Another example is ZnSc2S2.8Se1.2, with a band gap of around 1.83 eV. Dy4Ti(SeO)4 possesses a band gap of approximately 0.31 eV.